Some typical values of the bandgap are 1.65 eV for Cu2MgSn3S8 and 3.18 eV for Ba2ZnS3.